Measured properties

compound & method & unit cell \\
\hline
Pr2O3 (P321) & experiment & a = 3.85 Å, c = 6 Å, 15.40 Å³ per atom \\
BaVS3 (P63/mmc) & experiment & a = 6.728 Å, c = 5.626 Å, 22.06 Å³ per atom \\
ZrH14C2N8F6 (P21/c, 293 K) & experiment & 9.34 Å³ per atom \\
BH4C3IN2 (C2/c, 295 K) & experiment & 14.27 Å³ per atom \\
C9H3Cl2NO2S (C2/c, 120 K) & experiment & 13.11 Å³ per atom \\
B5H9N (Pnma, 9 K) & experiment & a = 17.863 Å, b = 7.316 Å, c = 7.177 Å, 7.82 Å³ per atom \\
CoB (Pnma) & experiment & a = 5.243 Å, b = 3.037 Å, c = 3.948 Å, 7.86 Å³ per atom \\
Te2Ru (Pa-3) & experiment & a = 6.36 Å, 21.44 Å³ per atom \\